The forbidden gap in ScPO₄ amounts to 7.2 eV.

The accepted value for the forbidden gap of Bi₄O₇ is 1.82 eV.